Values from experiment

KBa4Sb3O (I4/mcm) | experimental | unit cell a = 8.824 Å, c = 16.594 Å
Ca4EuB3O10 (Cm, powder, 295 K) | experimental | unit cell a = 8.105 Å, b = 16.042 Å, c = 3.566 Å
MoAs2O7 (P21/c, 293 K) | experimental | unit cell 14.08 Å³ per atom
Nd0.4Sm0.4Eu0.4Gd0.4Lu0.4Zr2O7 (Fd-3m, pyrochlore) | experimental | unit cell a = 10.545 Å
Ho4O4Se3 (Cmcm, powder, 295 K) | experimental | unit cell c = 4.113 Å
Sr3Ir2O7 (C2/c, monoclinic bilayer Ruddlesden-Popper, standard setting, 300 K) | experimental | unit cell a = 20.935 Å, b = 5.519 Å, c = 5.51 Å
C10H6B2F4N4 (C2/m, 295 K) | experimental | unit cell a = 10.974 Å, b = 9.604 Å, c = 5.526 Å
CsSn2Cl5 (I4/mcm) | experimental | unit cell a = 8.153 Å, c = 14.882 Å, 30.91 Å³ per atom
Fe2(SeO4)3 (P21/c) | experimental | unit cell a = 8.53 Å, b = 8.888 Å
GaNMn3 (Pm-3m, powder, cubic antiperovskite, 198 K) | experimental | unit cell a = 3.922 Å
LaBr3 (P63/m) | experimental | unit cell a = 7.965 Å, c = 4.512 Å
Li2O (Fm-3m) | experimental | unit cell a = 4.627 Å, 8.26 Å³ per atom
In0.704Pd0.794Au0.502 (Pm-3m) | experimental | unit cell a = 3.239 Å
Na2PtO3 (Fddd) | experimental | unit cell a = 6.282 Å, b = 9.062 Å, c = 18.838 Å, 11.17 Å³ per atom
TaP0.83 (I41md, 295 K) | experimental | unit cell a = 3.316 Å, c = 11.335 Å
Yb2Ga9Pd3 (C2/c, 298 K) | experimental | unit cell 17.00 Å³ per atom